Reported measurements

Researchers measured SiH4CBr (Pbca, 195 K) and found that its unit cell is a = 8.1 Å, b = 9.97 Å, c = 9.99 Å, 14.4 Å³ per atom.
When RuB2 (Pmmn, powder) is measured, the unit cell is b = 4.65 Å.
When VC0.75N0.25 (Fm-3m) is measured, the unit cell is a = 4.15 Å.
Researchers measured C8H7NO6 (P21/m, 293 K) and found that its unit cell is 10.0 Å³ per atom.
When V5B6 (Cmmm) is measured, the unit cell is b = 21.25 Å.
Researchers measured CsCdBr3 (P63/mmc) and found that its unit cell is a = 7.67 Å, c = 6.72 Å.
When Er2Pt2O7 (Fd-3m, powder, cubic pyrochlore, 300 K) is measured, the unit cell is a = 10.13 Å.
Researchers measured H10PtC6N4Cl4 (P-1, 293 K) and found that its unit cell is 12.8 Å³ per atom.
Researchers measured Be2TlF5 (P2/c) and found that its unit cell is 14.8 Å³ per atom.
When Ho5Pt2In4 (Pbam, polycrystal, 295 K) is measured, the unit cell is a = 18 Å, b = 7.97 Å, c = 3.61 Å.
When LiCrP2O7 (P21, 296 K) is measured, the unit cell is a = 4.79 Å, b = 8 Å, c = 6.91 Å.
When MnO2 (Pnma, 295 K) is measured, the unit cell is a = 9.27 Å.
When VPO5 (P4/n) is measured, the unit cell is a = 6.01 Å, c = 4.43 Å.
Researchers measured Na14Al4O13 (P21/c) and found that its unit cell is 13.5 Å³ per atom.
Researchers measured EuMnAsF (P4/nmm, powder) and found that its unit cell is a = 4.12 Å, c = 9.08 Å.
When TbSb2O4Cl (P4212) is measured, the unit cell is c = 8.81 Å.